With a gap of about 3.13 eV, NaBiMo1.5W0.5O8 is a wide-gap material.

CuWO4 and Ba2CoWO6 have gaps of 2.3 and 2.46 eV, respectively.

WO3 is a semiconductor. Its gap is around 2.7 eV.

CsMg0.25W1.75O6 possesses a gap of 3.5 eV.

CsAl0.33W1.67O6's gap is 3.5 eV.